Bandgap
- V3Si: 0 eV
- Cu3O4V: 1.17 eV
- Ti0.9532V0.0468O2: 3.12 eV
- V3Pb: 0 eV
- PrVO4: 3.06 eV
- V8C7: 0 eV
- BiMnVO5: 1.8 eV
- Na3VS4: 2.1 eV
- ZrV2: 0 eV
- ZrV2O7: 2.05 eV